Reported measurements

Experiment gives Nd0.8Sr1.2NiO4 (I4/mmm) a unit cell of a = 3.804 Å, c = 12.259 Å.
Experiment gives C6H2I2OS2 (P-1, 300 K) a unit cell of 17.76 Å³ per atom.
Experiment gives YbAuIn (P-62m) a unit cell of a = 7.713 Å, c = 4.029 Å.
Experiments find that Sr9Zn4Cu2O14 (C2/m) has a unit cell of 15.44 Å³ per atom.